E_g(Rb2Cd(SeO3)2) = 4.75 eV. YbSe has a bandgap of about 1.35 eV. How wide is the bandgap in BaZnGeSe4? It's 2.46 eV. What is the bandgap of Cu2GeSe3? It is 0.78 eV.